Band gap
- EuCuBi: 0 eV
- BiOCl: 3.22 eV